Measured properties

Task: give the experimental result for K2PtS2 (Immm).
Answer: unit cell a = 3.59 Å

Q: What unit cell has been measured for CrSi (P213, cubic B20)?
A: a = 4.629 Å.

Task: give the experimental result for Hf3P2 (Pnma, 293 K).
Answer: unit cell a = 10.128 Å, b = 3.571 Å, c = 9.868 Å, 17.84 Å³ per atom

Task: give the experimental result for BaNd2In2O7 (P42/mnm, powder, two-layer Ruddlesden-Popper, tetragonal).
Answer: unit cell a = 5.892 Å, c = 20.469 Å

Task: give the experimental result for CaBe2P2O8 (P21/c).
Answer: unit cell 10.96 Å³ per atom

Q: What unit cell has been measured for ZnB3Ir4 (Pmmm)?
A: a = 2.8 Å, b = 2.82 Å, c = 23.177 Å, 11.44 Å³ per atom.

Task: give the experimental result for Cu3AsS4 (Pmn21).
Answer: unit cell a = 7.426 Å, b = 6.452 Å, c = 6.163 Å, 18.46 Å³ per atom

Q: What unit cell has been measured for PrAu2Ge2 (I4/mmm, powder, ThCr2Si2-type tetragonal, 300 K)?
A: a = 4.366 Å, c = 10.443 Å.

Q: What unit cell has been measured for CaPtO3 (Cmcm)?
A: a = 3.126 Å, b = 9.92 Å, c = 7.351 Å, 11.40 Å³ per atom.

Task: give the experimental result for SmCuO2 (R-3m, powder).
Answer: unit cell a = 3.663 Å, c = 17.078 Å

Task: give the experimental result for C16H8Br6IS12 (P-1, 293 K).
Answer: unit cell 17.43 Å³ per atom

Task: give the experimental result for C2H6Cd (P21/c, 150 K).
Answer: unit cell a = 7.483 Å